It takes about 3.52 eV to lift an electron across the energy gap of Ba2ZnTeO6.

What is the energy gap of nickel chromite? It is 1.8 eV.

The valence and conduction bands of NGO (NdGaO3) are separated by around 3.8 eV.

For erbium chromite (ErCrO3), Eg = 3.28 eV.

Ti0.9688V0.0312O2 is known to have an energy gap of about 3.22 eV.

Zinc manganese oxide (ZnMn2O4) is a semiconductor. Its energy gap is around 1.7 eV.

Nb2SnO6 exhibits an energy gap of around 2.3 eV.

Lithium tantalate is a wide-gap material with an energy gap of 4.7 eV.

For NaEr(MoO4)2, Eg = 3.69 eV.

Yttrium manganate (YMnO3)'s energy gap is 1.28 eV.